Table 8. Gap of some solids
Material	E_g (eV)
SrNdCuS3	1.94
Sr0.95La0.05TiO3	3.02
strontium selenide (SrSe)	3.81
SrAlGe	0
strontium orthovanadate	3.75
strontium tin oxide	4.16
Sr2ScO3F	5.38
Sr0.98Ba0.02SnO3	3.97
Li2SrGeS4	3.75
SrTi(PO4)2	3.6